Experimental results

composition & method & value [1] \\
\hline
MgSe (Fm-3m): Pressure derivative of the bulk modulus of rock-salt MgSe at zero pressure, B0' = dB/dP (positive: stiffens on compression), from a Birch fit with B0 = 62.8 GPa to volumes measured up to 146 GPa, a range that includes the continuous FeSi-type distortion above about 99 GPa & experiment & 4.1 \\
MgSO4 (Cmcm, powder, 295 K): Pressure derivative of the bulk modulus, K' = dK/dP (positive: stiffens under pressure), of alpha-MgSO4, from a third-order Birch-Murnaghan fit to only three volumes between 0 and 6.36 GPa at room temperature (no uncertainty available) & experiment & 5.9 \\
ZrS2 (P-3m1, 295 K): Electron paramagnetic resonance g-factor at room temperature of a ZrS2 crystal doped with 5.2 wt% Fe, ascribed to high-spin unpaired electrons of the Fe atoms (the value itself, not a shift) & experiment & 3.57 \\
CaC2 (I4/mmm, powder, CaC2-I, tetragonal): pressure derivative B1 from third-order Birch-Murnaghan fit & experiment & 3.6 \\
SiO2 (P3221, 40 K): Middle principal g factor of the unpaired electron of the E'4 centre (one hydrogen atom in an oxygen vacancy) in alpha-quartz at 40 K & experiment & 2.0007 \\
SiO2 (P42/mnm): Pressure derivative of stishovite's bulk modulus at zero pressure, K0' = dK/dP (positive: stiffens under compression), from ultrasonic measurements & experiment & 5.3 \\
VSe2 (P-3m1, powder, 295 K): Pressure derivative of the bulk modulus, dB/dP at zero pressure, of 1T-VSe2 (positive means stiffening; third-order Birch-Murnaghan fit with B0 = 42.3 GPa) & experiment & 9.3 \\
Mo (Im-3m): Pressure derivative dK_T/dP of the isothermal bulk modulus of bcc Mo at zero pressure (positive means stiffer under pressure), from a Birch-Murnaghan fit to cell volumes up to 10 GPa and 1475 K with K_T = 266 GPa, uncertainty 0.9 & experiment & 4.1 \\
MgO (Fm-3m): Measured isotropic g-factor of dilute Ni2+ (3d8, spin S = 1) on the cubic Mg site in MgO; the ion's saturation moment is g times S in Bohr magnetons, and the spin-only g is 2.0023 & experiment & 2.215 \\
LaGaO3 (R-3c, 438 K): EPR g factor, field along the threefold axis, of isolated trace Gd3+ (S = 7/2) on the La site of rhombohedral LaGaO3 at 438 K; uncertainty 0.001 & experiment & 1.991 \\
CuI (F-43m, 10 K): Mode Grüneisen parameter of the zone-centre LO phonon at 10 K, -dln(frequency)/dln(V) (positive means the mode stiffens under pressure), from hydrostatic pressure shifts up to about 2 GPa with a bulk modulus of 40.3 GPa & experiment & 1.8 \\
RbCl (Fm-3m): Exponent c of the Simon equation P - P0 = A[(T/T0)^c - 1] fitted to the measured melting curve of rocksalt RbCl from 1 bar to about 7.8 kbar, with P0 = 1 bar, T0 = 993.45 K and A = 8122 bar; the melting point rises with hydrostatic pressure & experiment & 5.02 \\
BaF2 (Fm-3m): Volume per formula unit of hexagonal P63/mmc (Ni2In-type) BaF2, extrapolated to zero pressure, divided by that of fluorite BaF2 (below 1 means the hexagonal phase is denser) & experiment & 0.86 \\
CaF2 (Pnma, powder): Zero-pressure cell volume of cotunnite CaF2 (Pnma) divided by that of cubic fluorite CaF2 (Fm-3m); below 1 means Pnma is denser. The Pnma volume is extrapolated from high-pressure diffraction data; uncertainty 0.01 & experiment & 0.94 \\
GaSb (F-43m, polycrystal, 323 K): Bridgman parameter g = -(d ln kappa / d ln V) of the lattice thermal conductivity of annealed polycrystalline GaSb at 323 K, under hydrostatic pressure of 0.15-0.35 GPa; positive means the conductivity rises on compression & experiment & 12 \\
GeTe (R3m, film, 2.8 nm): Ratio of long to short Ge-Te bond lengths (Peierls distortion) in a (0001)-oriented film 2.8 nm thick, up from 1.11 in a 62 nm film & experiment & 1.19 \\
CaF2 (Fm-3m, 295 K): Bridgman parameter g = -dln(thermal conductivity)/dln(volume) under pressure (positive where compression raises the conductivity), up to 1 GPa of hydrostatic pressure at room temperature & experiment & 9.2 \\
MgTe (F-43m, film): Elastic ratio 2c12/c11 of zinc-blende MgTe strained in the (001) plane: the strain along [001] divided by minus the in-plane biaxial strain (positive means the crystal contracts along [001] when stretched in the plane; biaxial, not uniaxial, loading) & experiment & 1.06 \\
SrAl2Si2 (P-3m1, powder, alpha, trigonal CaAl2Si2-type, 300 K): B0' from Murnaghan fit & experiment & 5 \\
SiO2 (P3121): Ambient-pressure mode Grueneisen parameter, -dln(frequency)/dln(volume), of the 128 cm-1 E Raman mode of alpha-quartz under hydrostatic compression at room temperature; positive means the mode stiffens on compression & experiment & 2.26 \\
MoSe2 (P63/mmc, powder): Pressure derivative of the isothermal bulk modulus of 2H-MoSe2 at zero pressure, dK/dP (positive means stiffening), from a third-order Birch-Murnaghan fit to volumes up to 35.9 GPa with K0 = 45.7 GPa & experiment & 11.6 \\
CeRhIn5 (P4/mmm, powder, tetragonal HoCoGa5 type, 295 K): B0', Murnaghan fit & experiment & 5.6 \\
CaMnO3 (Pnma, powder, orthorhombic perovskite): K' from third-order Birch-Murnaghan fit & experiment & 4.8 \\
Te2Pd (P-3m1, polycrystal, 295 K): Fractional coordinate z of Te at (1/3, 2/3, z), with the metal at the origin, in PdTe2 with 15% of the Pd replaced by Au, at ambient pressure and room temperature & experiment & 0.2718 \\
CoSb3 (Im-3, 293 K): Larger of the two free fractional coordinates of Sb (24g site) under a pressure of 19.6 GPa at 293 K, slightly down from 0.3351 at 0.1 GPa in the same run & experiment & 0.3341 \\
CsF (Fm-3m, powder): Pressure derivative K0' = dK/dP of the bulk modulus of the high-pressure CsCl-type (B2, Pm-3m) phase of CsF (positive: stiffens under compression), from a third-order Birch-Murnaghan fit to room-temperature volumes up to 120 GPa; uncertainty 0.13 & experiment & 5.1796 \\
TiH2 (Fm-3m, powder): Exponent n in the power law E1 ~ d^n that relates the first hydrogen vibrational excitation energy E1 (optical phonon peak) to the Ti-H distance d as fluorite-type TiH1.84 is compressed, i.e. dlnE1/dln(d), uncertainty 0.2; negative means that the vibration energy rises as pressure shortens the Ti-H distance & experiment & -3.5 \\
BeTe (F-43m): Volume of compressed zinc-blende BeTe at its pressure-induced transition to the NiAs structure, as a fraction of the zero-pressure volume (Vt/V0) & experiment & 0.715 \\
LaScO3 (Pnma, powder, 295 K): Orthorhombic strain s = 2(b - a)/(a + b), Pbnm axes, with all the La replaced by Y (up from 0.019 in LaScO3) & experiment & 0.051 \\
Ni3P (I-4, powder, 295 K): Axial ratio c/a of Ni3P powder under quasi-hydrostatic compression in neon (not uniaxial stress), which stays constant at this value from 0.5 to 35 GPa, so that a and c shrink by the same fraction & experiment & 0.4897 \\
TeO2 (P43212): Photoelastic constant p11 of paratellurite: change of the inverse optical (electronic) permittivity along a, Δ(1/n_o²), per unit tensile strain along the same a axis, other strains zero. Positive means the permittivity falls under tension. Biaxial (001) strain acts on the in-plane component through p11 + p12, plus p13 times any strain along c & experiment & 0.0074 \\
SmS (Fm-3m): Poisson's ratio for uniaxial stress along [110] with the transverse strain along [1-10]: minus the [1-10] strain per unit [110] strain, in the small-strain limit. Positive means that [1-10] contracts when [110] is stretched & experiment & 0.435 \\